Table 9. Band gap of some solids
Material	E_g (eV)
YCr6Ge6	0
AgCrSe2	0.5
LaCrSb3	0
CrTa3S6	0
CrSBr	1.5
CrO3	2.0
CrNbO4	2.39
Cr2S3	0.9
Na2Cr3As3	0
CrFeO3	1.67